How wide is the band gap in ErNi0.96Sb? It's around 0.1 eV.

La2NiGe3 has no band gap: it is a metal.

Ni3Mn is a metal (E_g = 0 eV).

Cu2NiSnSe4 is a semiconductor with a band gap of 1.1 eV.

E_g(Sr2Ni0.8Zn0.2TeO6) = 3.76 eV.

LaNi4Cu has a band gap of 0 eV. It is a metal.